Band gap
- Cs2UCl6: 3.17 eV
- Cs2SnI2Cl2: 2.62 eV
- CsCdGdSe3: 2.6 eV
- Cs2SnCl2.35Br3.65: 3.4 eV